Experimental results

[lab-measured] CdS (Fm-3m): Pressure coefficient dEg/dP of the indirect band gap of rock-salt CdS, linear up to about 55 GPa (negative: the gap narrows as pressure rises; uncertainty 0.6e-3 eV/GPa): value = -5.7 1e-3 eV/GPa